Mo (Im-3m, polycrystal) by measurement -> nanoindentation hardness 3.2 GPa
Zn8Cu5 (I-43m, polycrystal) by measurement -> nanoindentation hardness 6.81 GPa
Hf0.975Zr0.025Al3 (I4/mmm) by measurement -> nanoindentation hardness 7.6 GPa
Ni (Fm-3m) by measurement -> nanoindentation hardness 1.18 GPa
Fe2MoB4 (Immm, polycrystal, load 0.25 N) by measurement -> nanoindentation hardness 20.4 GPa
SiO2 (P3221, (0001) face, load 0.008 N, 296 K) by measurement -> nanoindentation hardness 15.35 GPa
Ta7Fe6 (R-3m, polycrystal, load 0.045 N) by measurement -> nanoindentation hardness 16.6 GPa
CaCO3 (Pnma, (100) face, load 0.001 N) by measurement -> nanoindentation hardness 6.2 GPa
TaC (Fm-3m, polycrystal) by measurement -> nanoindentation hardness 20.6 GPa
Ti1.02S2 (P-3m1, 97.8% dense) by measurement -> nanoindentation hardness 1.2 GPa
NiCoFeCr (Fm-3m, (100) face) by measurement -> nanoindentation hardness 1.4 GPa
Ti0.54Ta0.38V0.08C (Fm-3m, load 0.006 N) by measurement -> nanoindentation hardness 31 GPa
Ti0.55Ta0.44V0.01C (Fm-3m, load 0.006 N) by measurement -> nanoindentation hardness 30.9 GPa
Mg2Zn11 (Pm-3, polycrystal) by measurement -> nanoindentation hardness 3.76 GPa
Au5Sn (R32, polycrystal) by measurement -> nanoindentation hardness 2.5 GPa
TiC (Fm-3m, polycrystal, load 0.05 N, 300 K) by measurement -> nanoindentation hardness 31 GPa
Nb6.4Co6.6 (R-3m) by measurement -> nanoindentation hardness 12.6 GPa
HfSiO4 (I41/amd, polycrystal, 97.6% dense) by measurement -> nanoindentation hardness 19.18 GPa
ZnS (F-43m) by measurement -> nanoindentation hardness 1.9 GPa
Ti0.38Al0.62N (Fm-3m) by measurement -> nanoindentation hardness 31.3 GPa
MnB4 (P21/c) by measurement -> nanoindentation hardness 25.3 GPa
Ti0.76V0.24C (Fm-3m, load 0.006 N) by measurement -> nanoindentation hardness 32.3 GPa
Ta0.8Hf0.2C (Fm-3m, 93% dense) by measurement -> nanoindentation hardness 27.4 GPa
HfNbTaTiZrC5 (Fm-3m, load 0.05 N, 300 K) by measurement -> nanoindentation hardness 32 GPa
LiMn2O4 (Fd-3m) by measurement -> nanoindentation hardness 6.71 GPa
Ti0.23V0.77C (Fm-3m, load 0.006 N) by measurement -> nanoindentation hardness 31.9 GPa
Ti5Si3 (P63/mcm, polycrystal, load 0.05 N) by measurement -> nanoindentation hardness 16.4 GPa
Nb (Im-3m, polycrystal) by measurement -> nanoindentation hardness 1.1 GPa
Mo (Im-3m, polycrystal, 295 K) by measurement -> nanoindentation hardness 2.9 GPa
Ge3N4 (Fd-3m, polycrystal) by measurement -> nanoindentation hardness 31 GPa
Ta0.5Zr0.5C (Fm-3m, 93% dense) by measurement -> nanoindentation hardness 38.8 GPa
Ti0.44Ta0.48V0.08C (Fm-3m, load 0.006 N) by measurement -> nanoindentation hardness 31.3 GPa